Bandgap
- Na2Ta4O11: 4.3 eV
- TaGeSi: 0 eV
- copper tantalum nitride: 1.5 eV
- Ta3Pb: 0 eV
- PbTb2Te4: 0.49 eV
- TbMn2O5: 1.4 eV
- terbium sesquioxide (Tb2O3): 3.8 eV
- Tb4GaSbS9: 2.44 eV
- terbium tantalate (TbTaO4): 4.0 eV
- Tb2Mo3Si4: 0 eV